Reported measurements

composition, source, unit cell
"SrDyCuTe3 (Cmcm, 293 K)", measured, b = 14.43 Å
"Li2Y5In9 (P4/nmm, 293 K)", measured, "a = 10.124 Å, c = 15.109 Å, 24.20 Å³ per atom"
Dy3Co29Si4B10 (P4/nmm), measured, "a = 11.189 Å, c = 7.858 Å, 10.69 Å³ per atom"
"CaCrO3 (Pnma, powder)", measured, c = 5.294 Å
"Na3GaP2 (Ibam, 150 K)", measured, "a = 6.728 Å, b = 13.081 Å"
Cu (Fm-3m), measured, "a = 3.593 Å, 11.60 Å³ per atom"
"H6C2I2N (P-1, 295 K)", measured, 14.74 Å³ per atom
"H7C2I3N2O2 (P21/c, 100 K)", measured, 15.95 Å³ per atom